RbPb2Br4I
Forbidden gap: 2.94 eV

PbBi2O6
Forbidden gap: 1.92 eV